The energy gap is 1.99 eV for PrFeO3, 2.2 eV for Fe2O3, 0.25 eV for BaFe2Se3, 0.42 eV for TlFeTe2, 0 eV for RbFe2As2, 0 eV for FeCo, 0.92 eV for FeTe2, 0 eV for Fe3Si, 2.8 eV for Y3Fe5O12 and 0 eV for Fe2As.